Reported measurements

## CaMn7O12 (R-3, powder, 295 K)
Lab-measured results
unit cell: a = 10.458 Å, c = 6.342 Å

## EuB2Rh3 (P6/mmm)
Lab-measured results
unit cell: a = 5.616 Å, c = 2.863 Å, 13.03 Å³ per atom

## Tm3Rh2In4 (P-6, powder)
Lab-measured results
unit cell: a = 7.816 Å, c = 3.67 Å

## La0.5Sr1.5MnO4 (I4/mmm, tetragonal layered perovskite, 300 K)
Lab-measured results
unit cell: a = 3.86 Å, c = 12.42 Å

## AsC18F15 (P-1, 173 K)
Lab-measured results
unit cell: 13.05 Å³ per atom

## C10H6Br2O2S3 (P-1, 100 K)
Lab-measured results
unit cell: 13.64 Å³ per atom

## ErMn6Sn6 (P6/mmm)
Lab-measured results
unit cell: a = 5.52 Å, c = 9.007 Å

## BaMnO3 (P63/mmc)
Lab-measured results
unit cell: a = 5.699 Å, c = 4.814 Å

## KB21H18 (C2)
Lab-measured results
unit cell: 9.38 Å³ per atom

## V2.4Mo0.6Si (Pm-3n)
Lab-measured results
unit cell: a = 4.75 Å

## ZrB12 (Fm-3m, cubic UB12 type)
Lab-measured results
unit cell: a = 7.407 Å

## CsCaH3 (Pm-3m, powder)
Lab-measured results
unit cell: a = 4.617 Å

## C14H24N2O4 (P21/c, 150 K)
Lab-measured results
unit cell: b = 5.588 Å

## Cu2.02Zn0.91Sn1.04S2.08Se1.92 (I-4)
Lab-measured results
unit cell: a = 5.55 Å, c = 11.123 Å

## LiCoO2 (R-3m, powder)
Lab-measured results
unit cell: a = 2.816 Å, c = 14.08 Å

## C17H22NS (P-1, 100 K)
Lab-measured results
unit cell: 8.73 Å³ per atom

## Cu0.641Pd0.664Sn (P63/mmc)
Lab-measured results
unit cell: a = 4.288 Å, c = 5.326 Å

## CsNaS (P4/nmm)
Lab-measured results
unit cell: a = 4.821 Å, c = 7.856 Å, 30.43 Å³ per atom

## C5H6N (P-1, 100 K)
Lab-measured results
unit cell: 8.84 Å³ per atom

## C5H8O2N2 (P21/c, 100 K)
Lab-measured results
unit cell: 9.47 Å³ per atom

## Mo6PbBr14 (Pn-3)
Lab-measured results
unit cell: a = 13.504 Å, 29.32 Å³ per atom

## C16H8Cl3Cu2N4S4Se4 (P-1, 120 K)
Lab-measured results
unit cell: 14.44 Å³ per atom

## CeNiSn (Pnma)
Lab-measured results
unit cell: a = 7.523 Å, b = 4.592 Å, c = 7.561 Å, 21.77 Å³ per atom

## H5C2Cl3O (Pca21, 185 K)
Lab-measured results
unit cell: a = 18.21 Å, b = 7.692 Å, c = 4.661 Å, 14.84 Å³ per atom

## CaSi2(BO4)2 (Pnma, powder, 298 K)
Lab-measured results
unit cell: a = 8.047 Å

## C26H16O2Se2 (P21/c)
Lab-measured results
unit cell: b = 16.002 Å

## NbSnNi2 (Fm-3m)
Lab-measured results
unit cell: a = 6.16 Å

## Nb5N6 (P63/mcm)
Lab-measured results
unit cell: a = 5.193 Å, c = 10.38 Å, 11.02 Å³ per atom

## TlCuS (P4/nmm)
Lab-measured results
unit cell: a = 3.922 Å, c = 8.123 Å

## VFeSb (F-43m, polycrystal, 300 K)
Lab-measured results
unit cell: a = 5.826 Å

## LiInP2Se6 (P-31c, powder, 295 K)
Lab-measured results
unit cell: a = 6.403 Å

## RbCeTe2 (R-3m, powder, alpha-NaFeO2 type delafossite, 300 K)
Lab-measured results
unit cell: c = 25.401 Å